Measured properties

composition	unit cell (experimental)
Zr2Co21B6 (Fm-3m)	a = 10.6 Å, 10.3 Å³ per atom
Ga3Ni2 (P-3m1)	a = 4.05 Å, c = 4.89 Å, 13.9 Å³ per atom
Cu3BPd3 (Fd-3m)	a = 11.14 Å
PNF2 (Pnma)	a = 6.95 Å, b = 12.19 Å, c = 8.72 Å, 15.4 Å³ per atom
La3Sn13Rh4 (Pm-3n)	a = 9.74 Å, 23.1 Å³ per atom
Pu5Pt3 (P63/mcm)	a = 8.49 Å, c = 6.08 Å, 23.7 Å³ per atom
V2O5 (Pmmn)	a = 3.57 Å, b = 11.54 Å, c = 4.38 Å, 12.9 Å³ per atom
Co3Sn2S2 (R-3m, powder, shandite, hexagonal setting)	c = 13.17 Å
YB5.9 (Pm-3m)	a = 4.1 Å
V3Ge (Pm-3n)	a = 4.77 Å, 13.5 Å³ per atom
GdMnO3 (Pnma)	a = 5.87 Å, b = 7.43 Å, c = 5.32 Å, 11.6 Å³ per atom
C6H4Br5Mo2Se4 (R-3, 25 K)	a = 17.27 Å, c = 14.63 Å, 20.0 Å³ per atom
BaSn3 (P63/mmc, 120 K)	a = 7.23 Å, c = 5.47 Å, 30.9 Å³ per atom
K2S2O8 (P-1)	a = 5.12 Å
Sr0.9955Pr0.003Ti0.3Zr0.7O3 (Pnma)	a = 5.7 Å, b = 8.05 Å
Er2O2Se (P-3m1, 100 K)	a = 3.79 Å
CsSmCdTe3 (Cmcm, 293 K)	a = 4.55 Å, b = 16.8 Å, c = 11.89 Å, 37.9 Å³ per atom
Cs2TaCl6 (I4/mmm, powder, tetragonal, 4 K)	a = 7.29 Å, c = 10.16 Å
Fe0.65Ni0.35 (Fm-3m)	a = 3.6 Å
KCu4P3O12 (P-1)	11.9 Å³ per atom
Ag2S (P21/c)	18.9 Å³ per atom
SrMn2Ge2 (I4/mmm)	a = 4.3 Å, c = 10.91 Å
CrSBr (Pmmn, powder, FeOCl-type layered)	a = 3.5 Å, b = 4.78 Å
La3Zn4Pt4 (Immm)	b = 7.48 Å